[measured] Rb2S (Fm-3m): unit cell = a = 7.65 Å
[measured] U3Si2C2 (I4/mmm): unit cell = a = 3.574 Å, c = 18.882 Å